Sr2CaMoO6 possesses a band gap of 2.7 eV. Li2SrMn2N2 has a band gap of 0 eV. It is a metal. Another example is Sr18Ge9O5S31, with a band gap of about 3.61 eV. The band gap is 3.84 eV in Sr2TaInO6, against 1.88 eV in Sr2InO3CuSe. What is the band gap of ZnCu1.6Ag0.4SnSe4? It is 0.95 eV. The accepted value for the band gap of cadmium tin arsenide (CdSnAs2) is 0.26 eV. Take the band gap of Cu2BaSnSe4 to be 1.72 eV. Ni3Sn2S2 has a band gap of 0 eV. It is a metal. What is the band gap of HgSn? It has none, as it is a metal.